The energy gap in Bi0.3Sb1.7Te3 amounts to about 0.2 eV. The energy gap in Ba4In8Sb16 amounts to 0.1 eV. MnCuSb is a metallic conductor, and has no energy gap. Consider PbBi0.4Sb1.6Te4, which has an energy gap of approximately 0.16 eV.